terbium orthotantalate
Band gap: 4.0 eV

Gd2InSbO7
Band gap: 2.9 eV